Dy₄GaSbS₉ is known to have a band gap of about 2.58 eV.

Another example is Cs₂Hg₃S₄, with a band gap of 2.81 eV.

The conduction band of Al₂Ag₂Bi₂S₃Cl₈ lies about 2.2 eV above its valence band.

The conduction band of RbCuTeS₃ lies 1.95 eV above its valence band.